Take the band gap of yttrium indium oxide to be 3.8 eV. For Y2C2Cl2, the band gap is zero. How wide is the band gap in yttrium niobate (YNbO4)? It's 4.4 eV. How wide is the band gap in Cu3YTe3? It's about 0.72 eV.